BaMn₂As₂ is a semiconductor. Its forbidden gap is 0.86 eV. What is the forbidden gap of OsAsS? It is 1.3 eV. BaZn₂As₂ is characterized by a forbidden gap of approximately 0.23 eV. As is a narrow-gap material. Its forbidden gap is 0.3 eV.